Ga0.8In1.2Se3 has a 2.19 eV band gap.

Take the band gap of Tl₂InGaTe₄ to be 0.88 eV.

The band gap of In₃As₂P (0.7 eV) is narrower than that of InSb₂Se₄Br (1.35 eV).

The band gap of Tl0.8In0.8Sn0.2Se2 is 1.79 eV.

The band gap of AgIn0.95Sn0.05O2 is approximately 2.05 eV.

Another example is InAs0.4Sb0.6, with a band gap of 0.1 eV.

LaIn₄Au₂ is metallic, so its band gap is 0 eV.

Consider InSbSe₃, which has a band gap of 1.1 eV.

Take the band gap of BaSrInO₃F to be around 4.08 eV.